Forbidden gap
- Li4CdSn2S7: 2.59 eV
- Li2ZnSnS4: 2.87 eV
- ErPd2Sn: 0 eV
- SnBr2: 3.4 eV
- Pd2SnTm: 0 eV
- Li2ZnSnSe4: 2.0 eV
- Ag2MnSnS4: 2.0 eV
- CsSn2Br5: 3.3 eV
- Sn3PO5F: 3.62 eV
- CuCrSnSe4: 0.5 eV